CaAlSi has a band gap of 0 eV. It is a metal.

Another example is AgGaSiSe4, with a band gap of 2.63 eV.